Some typical values of the bandgap are 4.02 eV for potassium iodate (KIO3), 0.15 eV for tetravanadium heptoxide, 1.93 eV for SrBi2O6, 0.11 eV for lithium ruthenate, 1.9 eV for PbO (tetragonal) and 2.46 eV for K2Ce(PO4)2.